| Compound | Gap (eV) |
|---|---|
| CsCdYSe3 | 2.54 |
| YTaO4 | 5.1 |
| YMn2O5 | 1.21 |
| Y3Al5O12 | 6.5 |
| Y3Si5N9O | 4.0 |
| YSe | 0 |